The bandgap is 0 eV for PuGa3, 3.78 eV for Rb2ZrCl4Br2, 3.0 eV for Rb4GeP4S12 and 4.42 eV for Rb2SnCl6.